Laboratory data

When Na3Co2SbO6 (C2/m, powder, 295 K) is measured, the unit cell is a = 5.356 Å, b = 9.27 Å, c = 5.649 Å.

When LiGa (Fd-3m) is measured, the unit cell is a = 6.195 Å.

When CaCu2O3 (Pmmn, powder, orthorhombic buckled two-leg ladder, 10 K) is measured, the unit cell is b = 4.077 Å, c = 3.46 Å.

Researchers measured MnC2S2N2 (C2/m, 2 K) and found that its unit cell is 18.02 Å³ per atom.

When CaC4O11N3H9Cl2 (P-1, 296 K) is measured, the unit cell is 10.92 Å³ per atom.

Researchers measured AlAgS2 (I-42d) and found that its unit cell is a = 5.695 Å, c = 10.26 Å, 20.80 Å³ per atom.

Researchers measured C4H4NO (C2/c, 173 K) and found that its unit cell is 9.64 Å³ per atom.

Researchers measured C8H5NO8U (C2/c, 298 K) and found that its unit cell is 11.72 Å³ per atom.